For YbAs, the band gap is zero.

InAs0.81P0.19 is characterized by a band gap of about 0.56 eV.

NiAs is a metallic conductor, and has no band gap.

RbZn4As3 is a semiconductor. Its band gap is about 0.58 eV.

OsAsS has a 1.3 eV band gap.

CoAs is metallic, so its band gap is 0 eV.

BaPd2As2 is a metal, with no band gap.

AsI3(S8)3 has a 2.31 eV band gap.

Rb2Cr3As3 is a metal (Eg = 0 eV).

GaAs0.5Sb0.5 is a semiconductor with a band gap of approximately 0.81 eV.